Measured properties

composition & method & value [degC] \\
\hline
La (Fm-3m): Transition temperature of lanthanum between the bcc phase, stable above, and the fcc phase, stable below, at ambient pressure & experiment & 865 \\